Band-gap energy
- copper tetracyanonickelate: 2.7 eV
- CdHgC4(SN)4: 3.27 eV
- AgH3C4IN: 2.92 eV
- yttrium(III) nitride (YN): 1.5 eV